Cs₂MnP₂Se₆ is a semiconductor with a band gap of 2.19 eV. The band gap of LaOs₂ is 0 eV, as it is metallic. The band gap of OsV₃ is 0 eV, as it is metallic. Os₂Sc is a metal (Eg = 0 eV). Y₃Os₈B₆ is a metallic conductor, and has no band gap. The band gap in osmium tetraphosphide (OsP₄) amounts to about 0.4 eV. What is the band gap of Os₂Zr? It has none, as it is a metal. W₃Os is a metallic conductor, and has no band gap. IrOs₃ has no band gap: it is a metal. The band gap of PrOs₄P₁₂ is 0 eV, as it is metallic.